How wide is the gap in Ta2O5? It's 4.0 eV. ZnS0.7O0.3 is a wide-gap material whose gap is about 3.1 eV. For Na2MoO4, the gap is approximately 4.57 eV. Eg(CsH3(SeO3)2) = 4.77 eV. Ba2Mn2Sb2O has a 0.59 eV gap. UO3 and CeNbO4 have gaps of 2.3 and 3.25 eV, respectively. KClO3 has a wider gap (8.0 eV) than CsNdTa2O7 (4.4 eV). For Fe1.4Ga0.6O3, Eg = 2.46 eV.